The band-gap energy is 0.34 eV for CaIrO₃, 2.4 eV for TaIrSn, 0 eV for IrOsY and 1.0 eV for IrSe₂.